It takes 1.98 eV to lift an electron across the band gap of BaHgSnSe4. The valence and conduction bands of In2Se3 (R3m) are separated by around 1.35 eV. Take the band gap of Li2BaSnSe4 to be around 2.18 eV. What is the band gap of Nb5Se4? It has none, as it is a metal. E_g(K2FeGe3Se8) = 1.95 eV. The band gap of AgMo6Se8 is 0 eV, as it is metallic.